Table 7. Band gap of some solids
Material	$E_g$ (eV)
ferric oxide	2.2
BaFe4Sb12	0
Ca2FeOsO6	1.2
potassium iron disulfide	0.35
EuFe2P2	0
Tm(FeGe)2	0